With a band gap of 5.35 eV, LaOBr is an insulator. For Sr2GaO3CuS, the band gap is about 2.43 eV. The conduction band of La2CaB10O19 lies 8.3 eV above its valence band. The conduction band of Ni3(PO4)2 lies 4.74 eV above its valence band. Sr2IrO4 possesses a band gap of 0.62 eV. Tl2Mn2O7 is a semiconductor. Its band gap is 1.6 eV.